K3AgSn3Se8 has a 1.8 eV bandgap.

The bandgap of K2Ag2Sn2S6 is 2.43 eV.

Another example is silver monobromide, with a bandgap of approximately 2.6 eV.

Take the bandgap of Ag2SnTe3 to be 0.08 eV.

Ag3SI (β) has a 1.11 eV bandgap.

AgAsS2's bandgap is 2.08 eV.